BaHfN2 ($E_g$ = 2.17 eV) is a semiconductor.

HfSiS has a band gap of 0 eV. It is a metal.

The accepted value for the band gap of HfS1.36Se0.64 is 1.66 eV.

Hf2InC is a metallic conductor, and has no band gap.